Bandgap
- Ni0.5Zn0.5Fe2O4: 2.02 eV
- lead tetroxide: 2.14 eV
- Pb2Nb2Se4O15: 3.15 eV
- chromium(III) vanadate (CrVO4): 2.6 eV
- potassium bismuthate: 2.04 eV
- Gd2Ti2S2O5: 1.88 eV